| Material | Eg (eV) |
|---|---|
| Na0.3K0.7Ag2PS4 | 2.89 |
| KZrCuS3 | 1.4 |
| Cu2GeS0.6Se2.4 | 1.07 |
| Na2Ga2SnS6 | 2.29 |